FePt (P4/mmm, film, 4.5 nm, 295 K): Room-temperature saturation magnetization of Cu-free L1_0 Fe55Pt45, the reference (0 at.% Cu) of a series in which Cu replaces Fe | lab-measured | value 1095 emu/cm3
ZnO (P63mc, film, 5 K): Saturation magnetisation at 5 K (uncertainty about 10 emu/cm3) gained by a ZnO film on implanting 8e19 As atoms per cm3, with the unimplanted background subtracted; the authors ascribe it to implantation damage, not to moments on As | lab-measured | value 15 emu/cm3